Ca2InN
Band gap: 0 eV

LiIn(IO3)4
Band gap: 4.27 eV

Zn3In2S6
Band gap: 2.81 eV

In4Te3
Band gap: 0.48 eV

Gd2InSbO7
Band gap: 2.9 eV

HgIn2Se4
Band gap: 1.45 eV